SmGa1.01Si0.99 (I41/amd, 120 K) | experimental | unit cell a = 4.141 Å
NiSi2 (Fm-3m, cubic Fm-3m) | experimental | unit cell a = 5.406 Å
Gd4Mo4O11 (Pbam, 293 K) | experimental | unit cell a = 10.794 Å, b = 15.988 Å, c = 5.694 Å, 12.93 Å³ per atom
NaH8C5SNO3 (P-1, 296 K) | experimental | unit cell 10.51 Å³ per atom
Sr2Bi2O5 (Pnma) | experimental | unit cell a = 14.293 Å, b = 6.172 Å, c = 7.651 Å
Cu0.939Sb0.061 (Fm-3m) | experimental | unit cell a = 3.669 Å
TlAlAs2O7 (P-1) | experimental | unit cell a = 6.267 Å, b = 6.324 Å, c = 8.168 Å
SnF4 (I4/mmm) | experimental | unit cell a = 4.05 Å, c = 7.93 Å, 13.01 Å³ per atom
Cs2Sb (Pnma) | experimental | unit cell a = 15.985 Å, b = 6.319 Å, c = 10.995 Å, 46.27 Å³ per atom
TmPt2Al3 (Cmmm, polycrystal, 295 K) | experimental | unit cell a = 10.754 Å, b = 18.626 Å, c = 4.129 Å
Nb5GaSn2 (I4/mcm) | experimental | unit cell a = 10.586 Å, c = 5.177 Å, 18.13 Å³ per atom
NaLaH2S2O9 (P3121, 296 K) | experimental | unit cell a = 7.054 Å, c = 12.963 Å, 12.41 Å³ per atom
EuVSe2O8 (P21/m, 293 K) | experimental | unit cell 13.44 Å³ per atom
CaLaGaO4 (I4/mmm) | experimental | unit cell a = 3.816 Å, c = 12.343 Å
Sm2Pd2Pb (P4/mbm) | experimental | unit cell a = 7.808 Å, c = 3.758 Å, 22.91 Å³ per atom
Al0.2Ga0.8PO4 (C2221) | experimental | unit cell a = 6.997 Å, b = 6.979 Å, c = 6.888 Å